Laboratory data

By experiment, one obtains for ThO2 (Fm-3m, polycrystal, 299 to 1273 K) a linear thermal expansion coefficient of 9.32 10⁻⁶/K.